Tm(IO3)3 has a bandgap of approximately 4.1 eV.

Zinc molybdate has a 3.22 eV bandgap.

SnI2(O3F)2 exhibits a bandgap of approximately 4.08 eV.

With a bandgap of 4.68 eV, GeO2 (rutile) is a wide-gap material.